KPb₂Br₅
Bandgap: 4.12 eV

PbSe0.5Te0.5
Bandgap: 0.3 eV

PbGeS₃
Bandgap: 2.57 eV

Tl₄PbI₆
Bandgap: 2.35 eV

lead bromide
Bandgap: 4.23 eV

plumbous chloride (PbCl₂)
Bandgap: 4.88 eV

PMN
Bandgap: 3.41 eV

PbTe0.65Se0.35
Bandgap: 0.3 eV

CsPbBr2.4Cl0.6
Bandgap: 2.41 eV

Pb₂Rh
Bandgap: 0 eV